Reported measurements

| formula | unit cell, lab-measured |
|---|---|
| CaSiSnO5 (C2/c) | 12.17 Å³ per atom |
| VSO5 (P4/n) | a = 6.261 Å, c = 4.101 Å, 11.48 Å³ per atom |
| K3CdB5O10 (P21/c, 296 K) | 13.75 Å³ per atom |
| Sm3F4S2 (I4/mmm) | a = 4.055 Å |
| C11H8F3OS (P-1, 298 K) | 11.29 Å³ per atom |
| CuC32N8Cl16 (C2/m, 295 K) | 14.98 Å³ per atom |
| KInW2O8 (P-3c1) | a = 5.79 Å, c = 14.515 Å, 17.56 Å³ per atom |
| C3H6O (P21/c, powder, 3 K) | a = 9.464 Å, c = 8.939 Å |
| C (P63/mmc, hexagonal graphite) | a = 2.463 Å, c = 6.712 Å |
| CdPt(CN)6 (Fm-3m, 300 K) | a = 10.929 Å |
| DyMnO3 (Pnma, 295 K) | c = 5.28 Å |
| Pb3SeO5 (Cmc21) | a = 10.538 Å, b = 10.745 Å, c = 5.758 Å, 18.11 Å³ per atom |
| Nb2Ni3Ga (P63/mmc) | c = 7.917 Å |
| C12H5F12N5Rh (P-1, 100 K) | 12.58 Å³ per atom |
| BaZn2B2O6 (P212121) | a = 4.926 Å, b = 9.305 Å, c = 12.128 Å, 12.63 Å³ per atom |
| LiYbF4 (I41/a, powder, 10 K) | a = 5.134 Å, c = 10.592 Å |
| CuAlO2 (R-3m, powder, 295 K) | a = 2.856 Å, c = 16.94 Å |
| Ag0.85Sb0.15 (P63/mmc) | a = 2.962 Å, c = 4.799 Å |
| Fe2P2H9NO11 (P21/c, 293 K) | 9.21 Å³ per atom |
| C7H13NO8 (P1, 293 K) | 8.84 Å³ per atom |
| Nd3FeGaS7 (P63, powder) | c = 6.071 Å |
| Ba2ZnOsO6 (Fm-3m, powder, 295 K) | a = 8.098 Å |
| CsMnI3 (P63/mmc) | a = 8.19 Å, c = 6.958 Å, 40.42 Å³ per atom |
| NaNbO3 (Pbcm) | a = 5.514 Å, b = 5.562 Å, c = 15.55 Å, 11.92 Å³ per atom |